TlBr has a forbidden gap of about 2.68 eV.

Another example is TiOCl, with a forbidden gap of about 1.8 eV.

Bi4Ti3O12 is characterized by a forbidden gap of approximately 3.1 eV.

Na2Ti6O13's forbidden gap is about 3.5 eV.

It takes 2.04 eV to lift an electron across the forbidden gap of K2TiCu2S4.

Ti0.993V0.007O2 ($E_g$ = 3.18 eV) is a wide-gap material.

What is the forbidden gap of TiSi2? It has none, as it is a metal.

LiCu3TiS4's forbidden gap is approximately 2.23 eV.

Ti3Al is metallic, so its forbidden gap is 0 eV.

TiO2 (rutile) has a forbidden gap of about 3.0 eV.